| Crystal | Band gap (eV) |
|---|---|
| Eu2O3 | 4.3 |
| SrMnGe2O6 | 3.39 |
| Y2NiMnO6 | 1.68 |
| KBiO3 | 2.04 |
| HoFeO3 | 2.07 |
| MnCr2O4 | 2.5 |